Laboratory data

[experimental] C10H8N2O2S (P-1, 100 K): unit cell = 10.6 Å³ per atom
[experimental] CePd2Zn3 (P6/mmm): unit cell = a = 5.38 Å, c = 4.28 Å
[experimental] Cr2CuO4 (I41/amd, powder, 199 K): unit cell = a = 6.03 Å, c = 7.76 Å
[experimental] Tl2NaMoF6 (Fm-3m, powder): unit cell = a = 8.64 Å